Experimental results

Task: give the experimental result for EuFe2As2 (Fmmm, along c, 2 K).
Answer: saturation moment per atom 1.4 μB

Task: give the experimental result for EuNiGe3 (I4mm, BaNiSn3-type tetragonal, 1.8 K).
Answer: saturation moment per atom 1.4 μB